Table 1. Bandgap of some solids
Material	E_g (eV)
Tl2Ge2S5	2.6
thallium selenoiodide (Tl6SeI4)	1.86
TlBiP2S6	1.81
Tl4PbTe3	0.19
thallium thiogallate	2.45
Tl2Hg3Se4	1.57
thallium(I) bromide	2.68
Tl2SiS3	2.6
thallium gallium selenide (TlGaSe2)	1.93
AgTlSe2	0.72